B6Si
Forbidden gap: 0.5 eV

Li2IrSi3
Forbidden gap: 0 eV

Ce6Si4S17
Forbidden gap: 2.56 eV

Er2Al3Si2
Forbidden gap: 0 eV

AgGaSiSe4
Forbidden gap: 2.63 eV

K3Ta3Si2O13
Forbidden gap: 4.1 eV

Na3Si17
Forbidden gap: 0 eV

PrSi2
Forbidden gap: 0 eV

Mg0.457Mn0.543SiN2
Forbidden gap: 3.6 eV

Tl4SiS4
Forbidden gap: 2.2 eV